For Ni2Si, the bandgap is zero.

Lu2NiMnO6 is a semiconductor with a bandgap of approximately 1.56 eV.

HfNi2Sn is a metal ($E_g$ = 0 eV).

With a bandgap of approximately 0.2 eV, NdNiO3 is a narrow-gap material.